Cu3NaSn2O6 exhibits a bandgap of about 2.2 eV.

MgGeO3's bandgap is around 5.68 eV.

Consider Sr3Al2O6, which has a bandgap of around 6.3 eV.

The bandgap of KGd(WO4)2 is approximately 4.3 eV.

ScV0.1P0.9O4's bandgap is 4.24 eV.

V2PO5 possesses a bandgap of 0.48 eV.